SrAlSiH (E_g = 0.63 eV) is a semiconductor.

What is the energy gap of Mg₂Si? It is 0.78 eV.